Band gap
- MgNi₃C: 0 eV
- B4.3C: 2.09 eV
- ErNi₂B₂C: 0 eV
- Ga₂Mo₂C: 0 eV
- La₂C₂I₂: 0 eV
- CH₆BF₄N₃: 6.42 eV
- MnCN₂: 3.4 eV
- C (diamond): 5.47 eV
- LuNiBC: 0 eV
- PrB₂Rh₂C: 0 eV